Laboratory data

In2O3 (Ia-3, film, 300 K): Room-temperature ferromagnetic saturation moment divided by the number of Co atoms, in an oxygen-deficient In2O3 film with 1.6% of In replaced by Co. It is not the Co ion's local moment: the authors find the Co2+ ions paramagnetic and assign this moment to electrons in oxygen-vacancy donor states | measured | value 0.83 muB per Co